The band-gap energy is 0 eV for ScB2, 2.09 eV for B4C, 4.59 eV for Ba2Cd(BO2)6, 0 eV for Mn2B, 0 eV for VB2 and 8.23 eV for CsBe2BO3F2.